| Material | Eg (eV) |
|---|---|
| NiTa3S6 | 0 |
| BiNiO3 | 1.1 |
| CeNi2 | 0 |
| LuNi2B2C | 0 |
| Ni | 0 |
| Ni3TeO6 | 2.6 |